C₄H₁₀N₂O₄
Band gap: 5.1 eV

YMn₂O₅
Band gap: 1.21 eV

Gd₄Ti(SeO)₄
Band gap: 0.38 eV

La(OH)SO₄
Band gap: 5.18 eV

Cu₂PHO₅
Band gap: 3.2 eV

distrontium cuprate
Band gap: 1.5 eV

lutetium(III) oxide (Lu₂O₃)
Band gap: 5.5 eV

rubidium molybdenyl iodate (RbMoO₃(IO₃))
Band gap: 3.1 eV

EuC₄O₄
Band gap: 2.64 eV

Sr₂TaInO₆
Band gap: 3.84 eV